Reported measurements

- LuBiPd (F-43m, 2.8e+19 carriers per cm³, Hall, 300 K): hole mobility (experimental) 573 cm²/(V s)
- GaSb0.933Bi0.067 (F-43m, 1.7e+17 carriers per cm³, Hall, 295 K): hole mobility (experimental) 205 cm²/(V s)
- Se (P21/c, drift, 295 K): hole mobility (experimental) 0.2 cm²/(V s)
- Te (P3121, Hall, 295 K): hole mobility (experimental) 790 cm²/(V s)
- CuSbSe2 (Pnma, film, Hall, 295 K): hole mobility (experimental) 20 cm²/(V s)
- ZnS (F-43m, film, 6e+18 carriers per cm³, Hall, 295 K): hole mobility (experimental) 40 cm²/(V s)
- CuBiTeO (P4/nmm, polycrystal, 8.4e+19 carriers per cm³, Hall, 295 K): hole mobility (experimental) 28 cm²/(V s)
- CdSiAs2 (I-42d, 295 K): hole mobility (experimental) 500 cm²/(V s)
- SnTe (Fm-3m, polycrystal, 4.1e+20 carriers per cm³, Hall, 295 K): hole mobility (experimental) 116 cm²/(V s)
- Cr1.96Se3 (R-3, 1e+20 carriers per cm³, Hall, 295 K): hole mobility (experimental) 37 cm²/(V s)